With a bandgap of 5.35 eV, RbCdCO₃F is an insulator.

$E_g$(tellurium(VI) oxide (TeO₃)) = 3.25 eV.

Thulium chromite (TmCrO₃) possesses a bandgap of about 3.29 eV.

The bandgap of Bi₄B₂O₉ is 3.02 eV.